Table 1. Bandgap of some solids
Material	Eg (eV)
NaBi3O4Cl2	3.04
Na2Nb4O11	3.6
NaGe3P3	2.06
Na2HC3N3O3	5.06
Na0.2K0.8AsSe2	2.07
Na2ZnSn2S6	2.71